Ba2MgMoO6 (E_g = 2.7 eV) is a semiconductor.

Baria (BaO) has a 4.0 eV forbidden gap.